Bandgap
- CsPbBr₂Cl: 2.57 eV
- Cs2SnCl2.57Br3.43: 3.51 eV
- Cs₄PbBr₆: 3.9 eV
- Cs₂TiBr₆: 1.8 eV
- Hg₃Se₂Br₂: 2.22 eV
- Cs2SnI3.18Br2.82: 1.52 eV